Another example is LiBiO3, with a band gap of about 1.63 eV. LiAlB14 is a semiconductor with a band gap of 1.82 eV. LiBa2GaS4 exhibits a band gap of around 3.54 eV. For Li2In2SiSe6, the band gap is around 2.54 eV. It takes 4.01 eV to lift an electron across the band gap of LiNb0.11Ta0.89O3. Another example is Li4WO5, with a band gap of 4.0 eV. For Li2ZnGeS4, E_g = 4.07 eV. LiNb0.55Ta0.45O3 has a 3.97 eV band gap. E_g(LiSi2N3) = 6.4 eV. The band gap in Li2W2O7 amounts to 4.03 eV.